Values from experiment

[measured] SmMn2Ge1.6Si0.4 (I4/mmm, 1.5 K): saturation moment per atom = 0.55 μB
[measured] Sm2NiMnO6 (P21/c, film, monoclinic double perovskite, 5 K): saturation moment per atom = 0.496 μB
[measured] UCo0.85Fe0.15Sn (P-62m): saturation moment per atom = 0.43 μB
[measured] Sr2FeReO6 (I4/m, polycrystal, 4 K): saturation moment per atom = 0.323 μB
[measured] CoFe2O4 (Fd-3m, cubic spinel, 5 K): saturation moment per atom = 0.5635 μB
[measured] Hg0.98Au0.02Cr2Se4 (Fd-3m, 4.2 K): saturation moment per atom = 0.7929 μB
[measured] GdF3 (Pnma, powder, 2 K): saturation moment per atom = 1.75 μB
[measured] ErAl2 (Fd-3m, 2 K): saturation moment per atom = 2.567 μB